## CrSb2 (I4/mcm, powder): Applied magnetic field above which the antiferromagnetic spin-density wave of CuAl2-type CrSb2 is suppressed and the ferromagnetic state is stable down to the lowest temperature, approximate
Measured results
value: 3 T

## FeRh (Pm-3m, film, 295 K): 57Fe magnetic hyperfine field in the antiferromagnetic phase at room temperature, the same for (001) films under biaxial compression (c/a = 1.008, Fe moments in plane) and biaxial tension (c/a = 0.985, Fe moments almost out of plane), and close to the bulk value
Measured results
value: 25 T

## Co (P63/mmc, film, 295 K): Room-temperature magnetization (mu0*M, ±0.25 T) induced in Pd, parallel to that of Co, in close-packed Co/Pd multilayers with 2 to 12 Å Co layers, from the measured excess over pure Co, taken to lie in the one Pd plane at each interface
Measured results
value: 0.55 T

## Fe (Im-3m, film): Saturation magnetisation (the value itself, not a change) of nonequilibrium bcc Fe with 4.4 at.% Hf, in a fine-grained sputtered film annealed at 673 K for 1 h
Measured results
value: 1.9 T

## Mn(GaSe2)2 (I-4, polycrystal, 2 K): Saturation field of antiferromagnetic MnGa2Se4 at 2 K: the applied magnetic field at which the spin-flop phase gives way to the forced ferromagnetic state, with all Mn spins parallel
Measured results
value: 20.7 T